Table 2. Bandgap of some solids
Material	Eg (eV)
BaSr2Sc2Cu2S2O5	3.21
AgInS2 (chalcopyrite)	1.9